Values from experiment

In the laboratory, UIr (P21) shows a Curie temperature of 46 K.